Li₂W₂O₇
Band-gap energy: 4.03 eV

LiGa0.55In0.45Te2
Band-gap energy: 1.84 eV